[lab-measured] Al3Zr (I4/mmm, D023 tetragonal (tI16), 298 K): formation enthalpy = -206.4 kJ/mol
[lab-measured] Ca3WO6 (P21/c, 298 K): formation enthalpy = -2930 kJ/mol
[lab-measured] Co2MnAl (Pm-3m, 298 K): formation enthalpy = -110.4 kJ/mol
[lab-measured] ThSiO4 (I41/amd, by oxide melt solution calorimetry): formation enthalpy = -2118 kJ/mol
[lab-measured] NiHf (Cmcm, 298 K): formation enthalpy = -96.6 kJ/mol
[lab-measured] LuClO (R-3m, powder, 298 K): formation enthalpy = -981 kJ/mol
[lab-measured] Mn4Al11 (P-1): formation enthalpy = -318.1 kJ/mol
[lab-measured] NbCl5 (C2/m, at 298 K): formation enthalpy = -797.7 kJ/mol
[lab-measured] InSe (R3m, powder, 298 K): formation enthalpy = -118 kJ/mol
[lab-measured] CrF5 (Pbcm, give or take 0.021, at 298 K, from gas-phase and heterogeneous equilibria): formation enthalpy = -1244 kJ/mol
[lab-measured] Li2CO3 (C2/c): formation enthalpy = -1200 kJ/mol
[lab-measured] SrZrO3 (Pnma, powder, orthorhombic perovskite, 298.15 K): formation enthalpy = -1768 kJ/mol